Table 7. Bandgap of some solids
Material	Eg (eV)
Sn2SbSe2I3	1.22
BiI0.3Br0.7	0.2
cesium antimony iodide	2.04
Sn2SbS1.8Se0.2I3	1.6
vanadium triiodide (VI3)	0.7
Sb5O7I	3.3